magnesium metaniobate
Band gap: 4.2 eV

scandium niobate
Band gap: 4.8 eV